Band gap
- Cs₃BAs₂: 1.8 eV
- VAs: 0 eV